| Crystal | Gap (eV) |
|---|---|
| CuTeCl | 1.4 |
| BaBiTe₃ | 0.26 |